| Crystal | $E_g$ (eV) |
|---|---|
| DyOBr | 5.41 |
| ZnDy2S4 | 3.1 |
| Dy4O4Se3 | 1.32 |
| TlDyP2Se6 | 2.03 |